Gap
- LuBi: 0 eV
- Lu₂O₃: 5.5 eV
- Lu₂SO₂: 4.48 eV
- LuCoC₂: 0 eV